Values from experiment

LiIrF6 (R-3) by measurement -> unit cell a = 5.061 Å, c = 13.626 Å, 12.60 Å³ per atom
Tb2FeAl4Ge2 (I4/mmm, polycrystal) by measurement -> unit cell c = 19.615 Å
C16H12O2S9 (P-1, 150 K) by measurement -> unit cell a = 6.556 Å, b = 9.963 Å, c = 16.133 Å
La3TiSb5 (P63/mcm, 295 K) by measurement -> unit cell c = 6.278 Å
Cs2TiP2O8 (Pnma, 293 K) by measurement -> unit cell a = 13.521 Å, b = 7.253 Å, c = 9.439 Å, 17.80 Å³ per atom
K3Zr6BeCl15 (C2/c) by measurement -> unit cell 26.22 Å³ per atom
Ba5B4O10F2 (C2/c) by measurement -> unit cell 15.02 Å³ per atom
MnCN10H6 (P21/c, 230 K) by measurement -> unit cell 11.12 Å³ per atom
C12H14Cl4N2Pt (P-1, 173 K) by measurement -> unit cell 11.15 Å³ per atom
Mn0.2Zn0.8TiO3 (R-3) by measurement -> unit cell a = 5.088 Å, c = 13.994 Å
C2H3 (P-1, 132 K) by measurement -> unit cell 8.03 Å³ per atom
VH2 (Fm-3m) by measurement -> unit cell a = 4.271 Å, 6.49 Å³ per atom
Ca2NiWO6 (P21/c, powder) by measurement -> unit cell b = 5.537 Å
Ti0.754Zr0.274Al0.972 (P4/mmm) by measurement -> unit cell c = 4.108 Å
Cs2HgSe2 (Pbam, 100 K) by measurement -> unit cell a = 8.185 Å, b = 10.33 Å, c = 4.711 Å
GdPdAl (P-62m, 295 K) by measurement -> unit cell a = 7.2 Å, c = 4.027 Å
TaIr (Pmma) by measurement -> unit cell a = 13.661 Å, b = 2.83 Å, c = 4.803 Å, 15.47 Å³ per atom
Ba4NdRu3O12 (C2/m, powder) by measurement -> unit cell a = 10.232 Å, b = 5.914 Å, c = 29.464 Å
C2H4O3V (C2/c, 295 K) by measurement -> unit cell 10.75 Å³ per atom
Cs7NbIn3As5 (P-1) by measurement -> unit cell 38.95 Å³ per atom
NbI5 (P-1) by measurement -> unit cell 37.95 Å³ per atom
Ti4CoS8 (C2/m, powder) by measurement -> unit cell b = 6.804 Å
B2H12C8N4O5 (P21212, 120 K) by measurement -> unit cell a = 7.647 Å, b = 21.062 Å, c = 3.635 Å, 9.44 Å³ per atom
CsHoS2 (P63/mmc) by measurement -> unit cell a = 4.052 Å